Laboratory data

composition & method & band gap [eV] \\
\hline
GaS0.37Se0.63 (P-6m2, optical absorption, 300 K) & experiment & 2.2 \\
NbSbO4 (Pna21, powder, diffuse reflectance) & experiment & 3.1 \\
ScN (Fm-3m, film, rocksalt) & experiment & 0.9 \\
RuSi (P213, activated resistivity) & experiment & 0.3 \\
Ba2MgMoO6 (Fm-3m, powder, diffuse reflectance) & experiment & 2.7 \\
AgCdAsS3 (C2/c, powder) & experiment & 2.2 \\
CdS (P63mc, wurtzite, exciton reflectance) & experiment & 2.6 \\
ZnCd5O6 (Fm-3m, ARPES) & experiment & 1.1 \\